Platinum monosilicide is a metallic conductor, and has no gap.

The gap of CePt3Si is 0 eV, as it is metallic.

Take the gap of platinum diarsenide to be approximately 0.5 eV.

The conduction band of yttrium platinum antimonide lies around 0.16 eV above its valence band.